Measured properties

Experiment gives CeO2 (Fm-3m, nanostructure) a unit cell of a = 5.42 Å.